Table 2. Band gap of some solids
Material	E_g (eV)
La5Si3	0
LaGdCuO4	1.8
La4FeSb2S10	1.0
La5Ti2CuS5O7	1.9
La2PbSe4	1.26
LaS	0